BaPd(IO3)4 ($E_g$ = 1.97 eV) is a semiconductor.

CuTe2I is known to have a forbidden gap of 1.2 eV.

SnI2(O3F)2 has a forbidden gap of around 4.08 eV.

$E_g$(Hg3S2I2) = 2.25 eV.